## Ti (P63/mmc): Change in the lattice constant a of hcp titanium (quenched alpha' martensite) per atomic percent of Cr in solid solution; negative means that a shrinks as Cr is added
Experimental results
value: -0.26 1e-3 nm per at% Cr